Laboratory data

compound	value (experimental) [erg/cm2]
LiF (Fm-3m, (100) face): Reversible surface energy of the LiF {100} cleavage face: energy cost per unit area of new surface on a bulk crystal (thick-film limit), with the plastic dissipation separated out; uncertainty ±50 erg/cm2	480
Pt (Fm-3m): Approximate total spread of the surface free energy of Pt over crystal faces at 1200 degC (highest minus lowest); (100) is lowest, (111) slightly higher, and all other faces about equal	92